TlGaS2 is a semiconductor. Its energy gap is around 2.45 eV. PuCoGa5 is a metallic conductor, and has no energy gap. The energy gap in La3Ga5.5Nb0.5O14 amounts to approximately 3.95 eV. It takes 1.13 eV to lift an electron across the energy gap of CuGa0.25In0.75Se2. The accepted value for the energy gap of Lu3Ga5O12 is 5.53 eV. Ga5V2 is metallic, so its energy gap is 0 eV.